How wide is the gap in C3H7NO2S? It's 4.68 eV.

Cs2HgSe2(H2O)2 (Eg = 2.4 eV) is a semiconductor.

For Rb2HC3N3O3, the gap is around 4.96 eV.

The gap in CH4N2O amounts to 6.18 eV.